Researchers measured Rb2SiO3 (P21/c) and found that its unit cell is 19.01 Å³ per atom. When C6H14F4GeS2 (P21/c, 120 K) is measured, the unit cell is a = 10.901 Å. Researchers measured Eu11Zn6As12 (C2/m, 200 K) and found that its unit cell is 25.09 Å³ per atom. When HoB4 (P4/mbm, powder, 295 K) is measured, the unit cell is a = 7.087 Å, c = 4.008 Å. Researchers measured Ni3(PO4)2 (P21/c) and found that its unit cell is a = 5.824 Å, b = 4.694 Å, c = 10.101 Å. Researchers measured Pb1.4Bi0.6Pd (I4/mcm) and found that its unit cell is a = 6.881 Å, c = 5.881 Å. When ZnCd(SeCN)4 (I-4) is measured, the unit cell is c = 4.633 Å. When Bi2Rh (P21/c) is measured, the unit cell is 24.14 Å³ per atom. Researchers measured LaSbTe (P4/nmm, 273 K) and found that its unit cell is a = 4.399 Å, c = 9.566 Å. When Mn3V2O8 (Cmce) is measured, the unit cell is a = 6.26 Å, b = 11.725 Å, c = 8.494 Å, 11.99 Å³ per atom. When CaMg(SiO3)2 (C2/c, powder) is measured, the unit cell is a = 9.747 Å, b = 8.932 Å, c = 5.249 Å. Researchers measured ErMn6Sn6 (P6/mmm, hexagonal, ferrimagnetic, 5 K) and found that its unit cell is a = 5.493 Å, c = 8.97 Å.